- EuGe12Pt4 (Im-3, down to 0.48 K, by magnetic susceptibility, on a polycrystal): magnetic order (experimental) antiferromagnetic
- Ni2ScSbO6 (R3, powder, trigonal corundum-related Ni3TeO6 type): magnetic order (experimental) antiferromagnetic
- AlRuU (P-62m): magnetic order (experimental) none
- PrMnSi (P4/nmm, with k = (0, 0, 1/2) for the Mn moments, by neutron scattering, for Mn): magnetic order (experimental) antiferromagnetic
- PrBi (Fm-3m, at 4.2 K, by magnetic susceptibility): magnetic order (experimental) none
- TaMnP (Pnma, in the crystal's own cell, with a small net moment, at 13.5 K, by neutron diffraction, on a powder): magnetic order (experimental) antiferromagnetic
- TlCu1.73Fe0.27Se2 (I4/mmm, ThCr2Si2-type body-centred tetragonal): magnetic order (experimental) ferromagnetic
- Cr2F5 (C2/c, by magnetic susceptibility, at low temperature): magnetic order (experimental) antiferromagnetic
- CeAuSb2 (P4/nmm, a spin-density wave with k = (0.137, 0.137, 1/2), at 1.7 K, by neutron diffraction, on a single crystal): magnetic order (experimental) antiferromagnetic
- TbCrO4 (I41/amd, at low temperature): magnetic order (experimental) ferromagnetic
- Na4IrO4 (I4/m, by magnetic susceptibility, on a powder, at low temperature): magnetic order (experimental) antiferromagnetic
- Pr2Fe17 (R-3m, with Pr and Fe moments parallel): magnetic order (experimental) ferromagnetic
- DyMg2Cu9 (P63/mmc, by magnetic susceptibility, on a single crystal, at low temperature): magnetic order (experimental) antiferromagnetic
- BaCe2MnS5 (I4/mcm, of the Mn moments, down to 2 K, by magnetic susceptibility and specific heat, on a polycrystal, for Mn): magnetic order (experimental) antiferromagnetic
- Sr2NiTeO6 (C2/m, at 2 K, by magnetometry, on a nanocrystalline powder): magnetic order (experimental) antiferromagnetic
- LiCrS2 (P-3m1, in a 120° pattern, at low temperature): magnetic order (experimental) antiferromagnetic
- Cr2Si2Te6 (R-3, trigonal layered van der Waals): magnetic order (experimental) ferromagnetic
- Bi2Fe4O9 (Pbam, orthorhombic Pbam): magnetic order (experimental) antiferromagnetic
- CeRhGe3 (I4mm, with k = (0, 0, 3/4), at 1.5 K, by neutron diffraction, on a powder): magnetic order (experimental) antiferromagnetic
- CuCrP2S6 (P21/c, of the Cr moments, at 1.8 K, by magnetisation, on a single crystal, for Cr): magnetic order (experimental) antiferromagnetic
- EuPd2Sb2 (P4/nmm, tetragonal CaBe2Ge2-type): magnetic order (experimental) antiferromagnetic
- CsMnC3S3N3 (P21/c, in a noncoplanar pattern): magnetic order (experimental) antiferromagnetic
- Er2BiO2 (I4/mmm, from a kink in the magnetisation, on a powder, at low temperature): magnetic order (experimental) antiferromagnetic
- EuNi5As3 (Cmcm, of the Eu moments, down to 0.4 K, by magnetic susceptibility and specific heat, on a single crystal, for Eu): magnetic order (experimental) antiferromagnetic